Table 2. Band-gap energy of some solids
Material	Eg (eV)
Bi3Re3O11	0
Ba3Fe2O5Cu2S2	1.03
AgLu(MoO4)2	3.08
BaZr0.999Bi0.001O3	4.9
Pb4(BO3)2SO4	3.65
Ba2ZnTeO6	3.52